Forbidden gap
- InGaZnO₄: 3.5 eV
- Lu₃Ga₅O₁₂: 5.53 eV
- Gd₂SiO₅: 5.95 eV
- Ba₅Nb₄O₁₅: 3.8 eV